It takes 2.4 eV to lift an electron across the band gap of Rb2Hg3Sn2S8.

The band gap of Hg0.85Mn0.15Se is 0.41 eV.